| compound | smallest direct gap [eV], measured |
|---|---|
| PbGa2S4 (Fddd, optical absorption, 300 K) | 2.91 |
| ZnCu2SiSe4 (Pmn21, electrolyte electroreflectance, along c) | 2.41 |